Laboratory data

## GaN (P63mc): relative change of the refractive index per bar of hydrostatic pressure, (1/n) dn/dP (negative: the index falls), at room temperature, up to 5.5 GPa
Experimental results
value: -0.2 × 10⁻⁶ per bar